| Compound | Bandgap (eV) |
|---|---|
| Zr₃Pb | 0 |
| SnTe(PbSe)₄ | 0.14 |
| lead(II) carbonate (PbCO₃) | 4.4 |
| CsPbBr0.3Cl2.7 | 2.86 |